Laboratory data

PbSe (Fm-3m) by measurement -> mean speed of sound 2 km/s
Hf3Mn(CuS4)2 (Fd-3m, 298 K) by measurement -> mean speed of sound 2.5 km/s
FeCuS2 (I-42d, polycrystal, 97% dense) by measurement -> mean speed of sound 2.8 km/s
KCu4S3 (P4/mmm, polycrystal) by measurement -> mean speed of sound 2.2 km/s